The accepted value for the forbidden gap of cesium hexabromotellurate(IV) (Cs2TeBr6) is approximately 2.2 eV. Cs2Mo12Se14 is a metal, with no forbidden gap.